Some typical values of the band gap are 1.56 eV for Cd0.908Zn0.092Te, 0 eV for NbTe4, 1.48 eV for CdTe, 0 eV for ZrGeTe, 2.85 eV for Ag2Mo3Te3O16, 2.4 eV for MgZn3Te4, 3.9 eV for CdTeO3, 1.23 eV for CuGaTe2, 0.17 eV for Bi(SbTe2)3 and 0.93 eV for Cu0.75Ag0.2InTe2.